Some typical values of the band gap are 4.05 eV for Bi7O5F11, 0 eV for BiLa, 3.3 eV for barium bismuth titanate (BaBi4Ti4O15), 0 eV for CaBi2, 2.35 eV for BiFeWO6 and 1.65 eV for CuBiS2.